Experimental results

Ca2In4Au3 (Pnma) | measured | unit cell a = 14.64 Å, b = 4.43 Å, c = 12.72 Å, 22.9 Å³ per atom
C7H8O (P21, 210 K) | measured | unit cell 9.6 Å³ per atom